Ag2MoO4
Forbidden gap: 3.38 eV

Cu6Si6O18
Forbidden gap: 3.52 eV

Lu2SiO5
Forbidden gap: 6.6 eV

LiNb0.25Ta0.75O3
Forbidden gap: 4.18 eV

TbV2BiO8
Forbidden gap: 2.62 eV

Bi2ClIO2
Forbidden gap: 1.86 eV

Ag2Mo3Te3O16
Forbidden gap: 2.85 eV

Bi4BrI3O4
Forbidden gap: 1.78 eV

Sr2GaO3CuSe
Forbidden gap: 1.86 eV

Mg0.27Zn0.73O
Forbidden gap: 3.92 eV